C₂ReW is a metal ($E_g$ = 0 eV). KY(WO₄)₂'s band gap is around 4.3 eV. Bi2Mo0.94W0.06O6 is a semiconductor. Its band gap is about 2.56 eV. Ba0.75Sr1.25ZnWO6 has a 3.58 eV band gap.